Reported measurements

| composition | unit cell, experimental |
|---|---|
| Ti0.854Zr0.202Al0.944 (P4/mmm) | c = 4.087 Å |